What is the forbidden gap of titanium(III) nitride? It has none, as it is a metal. For Rb2TiCu2S4, Eg = 2.19 eV. Titanium trialuminide (TiAl3) is a metallic conductor, and has no forbidden gap. Nb0.1Ti0.9 is a metal, with no forbidden gap. Titanium(III) oxychloride (TiOCl) and BaLa2Ti3O10 have forbidden gaps of 1.8 and 3.33 eV, respectively. Ti(SnO2)2 (Eg = 1.5 eV) is a semiconductor. For Ti0.9688V0.0312O2, the forbidden gap is 3.22 eV. TiIrSb (Eg = 2.4 eV) is a semiconductor. The forbidden gap of Ti2CuS4 is 0 eV, as it is metallic.